Experimental results

composition & method & value [muB per atom] \\
\hline
Mn3Ga (I4/mmm, 5 K): Net moment, averaged per atom, of Mn2.9Ga (0.1 Mn missing per formula unit, read by the authors as vacancies mainly on the 2b site) at 5 K in 5 T, not fully saturated; up from 0.26 in Mn3Ga & experiment & 0.27 \\
CoPt3 (Pm-3m): Net magnetic moment of ferromagnetic, chemically ordered (L1_2) CoPt3, averaged over all atoms, Co and Pt (a quarter of the moment per formula unit) & experiment & 0.61 \\
Co (Fm-3m): Localised 3d spin part of the magnetic moment per average atom (Co and Fe together) in fcc Co with 9 at.% Fe, at room temperature, from polarised-neutron diffraction. It is not the total moment: the same analysis adds +0.13 muB of 3d orbital moment and -0.30 muB of diffuse, oppositely directed moment per atom & experiment & 1.99 \\
Fe (Im-3m): Measured mean magnetic moment per atom (Fe and Pd averaged) of bcc Fe with about 15 at.% Pd; the total, not a change; measuring temperature not stated & experiment & 2.25 \\
CoPt (P4/mmm): Net moment of ferromagnetic L1_0 CoPt averaged over Co and Pt atoms (half the moment per CoPt formula unit); the lower of two quoted experimental values & experiment & 0.95 \\
Mn3Ga (P63/mmc, polycrystal, 5 K): Net ferrimagnetic moment, averaged per atom, of Mn3Ga in the tetragonal D022 (I4/mmm) structure instead of the hexagonal P63/mmc one, at 5 K in a field of 5 T (not fully saturated) & experiment & 0.26 \\
Mn3Ga (I4/mmm, 5 K): Net moment, averaged per atom, of Mn2.5Ga (0.5 Mn missing per formula unit, read by the authors as vacancies mainly on the 2b site) at 5 K in 5 T, not fully saturated; up from 0.26 in Mn3Ga & experiment & 0.34 \\